Band-gap energy
- NpAl₂: 0 eV
- NpIr₂: 0 eV